CdSe0.4Te0.6 has a bandgap of 1.4 eV. Neodymium monoselenide has no bandgap: it is a metal. Another example is Pb0.88Ge0.12Se, with a bandgap of about 0.28 eV. The bandgap is 3.1 eV in aluminium selenide, against 1.78 eV in Cu1.95Zn1.00Ge0.37Si0.64Se4. With a bandgap of about 1.42 eV, Ag2BaSnSe4 is a semiconductor. Another example is barium selenide (BaSe), with a bandgap of 3.7 eV. Consider HfS0.51Se1.49, which has a bandgap of 1.35 eV. CsSmGeSe4 possesses a bandgap of about 2.2 eV. It takes approximately 2.2 eV to lift an electron across the bandgap of Al0.66In1.34Se3.